Laboratory data

compound	unit cell (measured)
Ni3(PO4)2 (P21/c)	a = 5.824 Å, b = 4.694 Å, c = 10.101 Å
Re2SnC10Cl2O10 (P21/c)	18.84 Å³ per atom